BaZnGeSe4 has a band gap of around 2.46 eV. AgAsSe2 has a 0.9 eV band gap. The band gap of GaTe0.6Se0.4 is approximately 1.78 eV. What is the band gap of LuMo6Se8? It has none, as it is a metal. Consider PbBi2Se4, which has a band gap of about 0.32 eV. Tb4O4Se3 is known to have a band gap of 1.38 eV.